| Material | Band gap (eV) |
|---|---|
| AgBi | 0 |
| Ag₆PS₅Br | 1.95 |
| Ce(AgGe)₂ | 0 |
| AgTlS₂ | 1.1 |